Take the bandgap of Mn0.5Cd0.5S to be 2.24 eV. It takes 1.68 eV to lift an electron across the bandgap of Y₂NiMnO₆. The bandgap of AuMn is 0 eV, as it is metallic. Mn₂O₃ is a narrow-gap material with a bandgap of around 0.45 eV. The bandgap in Cd0.89Mn0.11Te amounts to about 1.75 eV. What is the bandgap of Mn₃SnC? It has none, as it is a metal. Take the bandgap of Zn0.25Mn0.75Ga2Se4 to be 2.52 eV. Li₃CaMnN₃ ($E_g$ = 1.19 eV) is a semiconductor. LaMnPO is a semiconductor with a bandgap of around 1.0 eV. NaSn0.5Mn0.5S2 has a 0.7 eV bandgap.